| Material | E_g (eV) |
|---|---|
| Ca2SnO4 | 5.05 |
| K6Sb12O18(SbS3)2 | 2.25 |
| Ag2Mo2O7 | 2.63 |
| NaSbO3 | 3.6 |